What is the gap of (TaSe4)2I? It is approximately 0.26 eV. The conduction band of AgGaSnSe4 lies 1.7 eV above its valence band. ZnAl2Se4's gap is about 3.5 eV. E_g(KHfCuSe3) = 1.3 eV.